| Compound | Bandgap (eV) |
|---|---|
| RbZn2BO3Cl2 | 6.26 |
| CrB2 | 0 |
| ScNi2B2C | 0 |
| AlBMo | 0 |
| BC2N | 2.0 |
| MoB2 | 0 |
| YCrB4 | 0.2 |
| ErB4Rh4 | 0 |
| Nb3B2 | 0 |
| YB4 | 0 |